SrIrO3 is metallic, so its bandgap is 0 eV.

Sr5Ta4O15 is a wide-gap material. Its bandgap is 4.75 eV.

The valence and conduction bands of distrontium divanadate are separated by 2.97 eV.

SrGeO3 (Pm-3m)'s bandgap is about 2.7 eV.

Another example is strontium yttrate (SrY2O4), with a bandgap of around 6.1 eV.

Strontium boride's bandgap is 1.0 eV.

For Sr2GeGa2S6O, the bandgap is 3.15 eV.

SrPt3P is a metallic conductor, and has no bandgap.

SrNi5As3 is a metal ($E_g$ = 0 eV).

Strontium bromoiodide (SrIBr) is an insulator with a bandgap of approximately 5.7 eV.